Take the bandgap of Cs3Bi1.34Sb0.66Br9 to be 2.49 eV.

Cs₃Bi₂Br₉ exhibits a bandgap of about 2.54 eV.

Ge₃Bi₂Te₆ possesses a bandgap of around 0.24 eV.

What is the bandgap of Bi2Te1.6S1.4? It is 0.2 eV.